| Material | Bandgap (eV) |
|---|---|
| bismuth pyrotitanate | 3.0 |
| Pb0.67La0.22TiO3 | 3.26 |
| Sr0.93La0.07TiO3 | 3.15 |
| lithium hexatitanate (Li₂Ti₆O₁₃) | 3.52 |
| lanthanum dititanate | 3.8 |
| Ti₂In₅ | 0 |
| Ti₅Ge₃ | 0 |
| SrTi(PO₄)₂ | 3.6 |
| Ti₃Ir | 0 |
| Ti₇₀Nb₃₀ | 0 |